For Hg2Nb2O7, Eg = 1.8 eV.

For HoCrO3, Eg = 3.29 eV.

Al4SiO8 exhibits a forbidden gap of about 7.7 eV.

For TiOCl, the forbidden gap is approximately 1.8 eV.

Nb2O5 has a 3.4 eV forbidden gap.

YNbO4 is known to have a forbidden gap of 4.4 eV.

Yb2O3 possesses a forbidden gap of about 4.9 eV.

Eg(Al2O3 (sapphire)) = 9.0 eV.

The conduction band of PbSeO3 lies 3.17 eV above its valence band.

Bi2O2(BO2(OH)) is characterized by a forbidden gap of about 2.85 eV.